HgBr2 ($E_g$ = 3.6 eV) is a wide-gap material. The conduction band of AgBr0.75I0.25 lies about 2.45 eV above its valence band. How wide is the band gap in Cs2Sn0.5Ti0.5Br6? It's approximately 1.82 eV. RbZn2BBr2O3 is an insulator whose band gap is around 5.79 eV.